The gap is 2.21 eV for Ba₂Cd₂Cu₂S₅, 2.43 eV for Cu3NbS3.2Se0.8, 2.21 eV for K₃Ta₂S₁₁, 1.79 eV for SnS1.62Se0.38, 2.5 eV for GaS and 2.4 eV for CsAgTeS₃.